The band-gap energy is 0.08 eV for cadmium osmate (Cd2Os2O7) and 3.54 eV for Rb3Ti3P5O20.